The accepted value for the forbidden gap of Rb1.54Cu0.77Ti7.23O16 is 2.35 eV. $E_g$(Cu₃AsS₄) = 1.24 eV. Cu₂BaSnSe₃S exhibits a forbidden gap of 1.55 eV. For CuNb₃O₈, the forbidden gap is 1.3 eV. It takes 0.93 eV to lift an electron across the forbidden gap of Cu₂Sn₃S₇. Cs₂Tl₂Cl₆ is known to have a forbidden gap of about 2.5 eV.